Going from La2CrO6 to praseodymium chromite, the band gap rises from 2.39 eV to 3.2 eV.

For chromium diantimonide (CrSb2), the band gap is 0.16 eV.

What is the band gap of CuSnCrS4? It is around 0.9 eV.